For K2Cu2GeS4, the energy gap is around 2.3 eV. Another example is KClO3, with an energy gap of around 8.0 eV.